Ta₂Ge is a metal (E_g = 0 eV). Another example is AgGaGeS₄, with a bandgap of about 2.8 eV. The bandgap of Pb₂GeSe₄ (1.42 eV) is narrower than that of Cu2ZnSn0.3Ge0.7S4 (1.98 eV). IrGe is a metal (E_g = 0 eV). Na₂SrGeS₄ has a bandgap of approximately 3.8 eV. E_g(Sr₂MnGe₂O₇) = 3.5 eV. For Ca₃Ge₁₃Rh₄, the bandgap is zero. For Si0.068Ge0.916Sn0.016, the bandgap is around 0.71 eV. It takes 1.16 eV to lift an electron across the bandgap of GeSe.